MoRuP is a metal, with no band gap.

La2MoO6 is known to have a band gap of 3.65 eV.

What is the band gap of Mo6Te6I2? It has none, as it is a metal.

For YbMo6Se8, the band gap is zero.